The band gap of CeAl2Ga2 is 0 eV, as it is metallic.

Ti4AlN3 is a metallic conductor, and has no band gap.

URu2Al10 is metallic, so its band gap is 0 eV.

UAlRh has a band gap of 0 eV. It is a metal.

The accepted value for the band gap of FeGa2.634Al0.366 is 0.4 eV.

CeAl4Ni is a metal ($E_g$ = 0 eV).